[measured] MnPS3 (C2/m, 293 K): highest zone-centre phonon = 580.6 cm⁻¹
[measured] CuCrO2 (R-3m, 3-layer polytype, powder): highest zone-centre phonon = 703 cm⁻¹